Some typical values of the band gap are 1.54 eV for HfS0.8Se1.2, 1.87 eV for BaHf0.057Zr0.943S3, 1.96 eV for HfS2, 1.66 eV for HfS1.36Se0.64, 0 eV for Hf0.75Nb0.25, 0 eV for Hf2Rh, 0 eV for HfV2, 1.96 eV for BaHf0.64Zr0.36S3, 0 eV for Hf3Ge2 and 0 eV for CoHf2.